Experimental results

As measured, YMn0.9Fe0.1O3 (P63cm, doped, hexagonal) is found to have a unit cell of a = 6.149 Å, c = 11.377 Å.

PrAu2Si2 (I4/mmm, powder, ThCr2Si2-type tetragonal, 300 K) was studied experimentally, and its unit cell equals a = 4.306 Å, c = 10.223 Å.

Ce4Mn2As5 (P-3m1, powder) was studied experimentally, and its unit cell equals a = 4.266 Å, c = 17.507 Å.

As measured, Au2Pb (Pbcn, powder, orthorhombic distorted Laves phase, Pbcn setting, 6.76 K) is found to have a unit cell of a = 7.904 Å, b = 5.579 Å, c = 11.191 Å.

As measured, Cu3P2H2O9 (C2/c) is found to have a unit cell of 10.33 Å³ per atom.

As measured, LiSr3Fe(CN)3 (P63/m, 300 K) is found to have a unit cell of a = 8.441 Å, c = 5.433 Å.

As measured, NaVO3 (Cc, powder, monoclinic, C1c1 setting, 300 K) is found to have a unit cell of a = 10.543 Å, b = 9.458 Å, c = 5.876 Å.

Ti (P6/mmm, 5.7 K) was studied experimentally, and its unit cell equals a = 4.613 Å, c = 2.825 Å.

Re (P63/mmc, film) was studied experimentally, and its unit cell equals a = 2.755 Å, c = 4.44 Å.

As measured, Pr3Co11B4 (P6/mmm) is found to have a unit cell of a = 5.14 Å, c = 9.763 Å, 12.41 Å³ per atom.

As measured, Pb3Fe2WO9 (Fm-3m, partially ordered cubic double perovskite, 100 K) is found to have a unit cell of a = 7.954 Å.

C15H10O2 (P21/c, 50 K) was studied experimentally, and its unit cell equals 9.43 Å³ per atom.

Mg3Au (P-3c1) was studied experimentally, and its unit cell equals a = 8.04 Å, c = 8.46 Å, 19.73 Å³ per atom.

As measured, Ga3Ni27B14 (P21/m, 293 K) is found to have a unit cell of 9.38 Å³ per atom.

C6H5O3N (P21/c) was studied experimentally, and its unit cell equals 10.20 Å³ per atom.

As measured, Li15Pd4 (I-43d, powder, cubic I-43d) is found to have a unit cell of a = 10.676 Å.

As measured, Cs2KCrF6 (Fm-3m) is found to have a unit cell of a = 9.004 Å, 18.25 Å³ per atom.

As measured, NdCuTeO (P4/nmm, 153 K) is found to have a unit cell of c = 9.332 Å.

As measured, CeRh2As2 (P4/nmm, tetragonal CaBe2Ge2-type, 294 K) is found to have a unit cell of a = 4.28 Å, c = 9.862 Å.

As measured, ThNiSi2 (Cmcm, powder, orthorhombic, CeNiSi2-type) is found to have a unit cell of a = 4.126 Å, b = 16.388 Å, c = 4.101 Å.

As measured, MnH9C13NO5 (Imma, 173 K) is found to have a unit cell of a = 7.376 Å, b = 19.509 Å, c = 9.32 Å, 11.56 Å³ per atom.

CrAgS2 (R3m) was studied experimentally, and its unit cell equals a = 3.496 Å, c = 20.53 Å, 18.11 Å³ per atom.

Ce2Si3Ni (P6/mmm) was studied experimentally, and its unit cell equals a = 4.043 Å.

CsHgSbSe3 (Cmcm) was studied experimentally, and its unit cell equals a = 4.444 Å, b = 15.514 Å, c = 11.261 Å.

As measured, H2C2O (P21, 262 K) is found to have a unit cell of 10.73 Å³ per atom.

LiNi2P3O10 (P21/m, 298 K) was studied experimentally, and its unit cell equals 10.55 Å³ per atom.

Mg4FeO5 (Fm-3m) was studied experimentally, and its unit cell equals a = 4.239 Å.

As measured, GaPH12C3 (P21/m, 150 K) is found to have a unit cell of 10.32 Å³ per atom.

As measured, C5H8ON6 (P-1, 298 K) is found to have a unit cell of 8.87 Å³ per atom.

As measured, ThAu2 (P6/mmm) is found to have a unit cell of a = 4.747 Å, c = 3.421 Å, 22.25 Å³ per atom.

DyNiGe (Pnma, 293 K) was studied experimentally, and its unit cell equals c = 7.28 Å.

As measured, SrNiSn3 (I4mm) is found to have a unit cell of a = 4.74 Å, c = 10.88 Å, 24.44 Å³ per atom.